composition	standard entropy (experimental) [J/(mol K)]
HfC (Fm-3m, 298 K)	40
Na4SiO4 (P-1, 298 K)	196
AgAs3Se5 (R-3m, 298 K)	359
Rb2SnBr6 (Fm-3m, 298.15 K)	445